RbNbF6 (R-3, powder) by measurement -> unit cell a = 7.66 Å
SrMo0.99Co0.01O4 (I41/a) by measurement -> unit cell a = 5.387 Å, c = 12.012 Å
NaCoH24C6S2N4O9 (C2/c, 296 K) by measurement -> unit cell 8.23 Å³ per atom
Pr2Zn17 (R-3m) by measurement -> unit cell a = 9.071 Å, c = 13.259 Å, 16.58 Å³ per atom
BaBiO3 (P21/c) by measurement -> unit cell 16.36 Å³ per atom
CrCl2 (Pnnm, powder) by measurement -> unit cell a = 6.624 Å, b = 5.974 Å, c = 3.488 Å
CaFe2As1.925P0.075 (I4/mmm) by measurement -> unit cell a = 3.898 Å, c = 11.691 Å
SrLaGaO4 (I4/mmm) by measurement -> unit cell a = 3.84 Å, c = 12.68 Å
KYbSe2 (R-3m, 200 K) by measurement -> unit cell a = 4.115 Å, c = 22.691 Å
KRh2P2 (I4/mmm) by measurement -> unit cell c = 12.986 Å
H4CS2N2O4F2 (Pna21, 100 K) by measurement -> unit cell a = 11.286 Å, b = 10.985 Å, c = 10.588 Å, 10.94 Å³ per atom
Mn5O8 (C2/m) by measurement -> unit cell 10.42 Å³ per atom